Some typical values of the band gap are 2.57 eV for CuLa₃GeS₇, 0 eV for PtGe₂, 2.15 eV for AgGaGe₂Se₆, 3.76 eV for Cu₆Ge₆O₂₄H₁₂, 0.5 eV for Ge₂Sb₂Te₅, 0 eV for CuFe₂Ge₂, 2.04 eV for Cs₂MgGe₃Se₈, 3.45 eV for Li₂In₂GeS₆, 1.45 eV for Cu2CdGeS0.8Se3.2 and 4.16 eV for LiGe₂N₃.